| Material | Bandgap (eV) |
|---|---|
| CuIn₅S₈ | 1.3 |
| Ga0.877In0.123As0.112Sb0.888 | 0.58 |
| NaIn0.9Fe0.1O2 | 2.8 |
| Ba₂InSbSe₅ | 1.92 |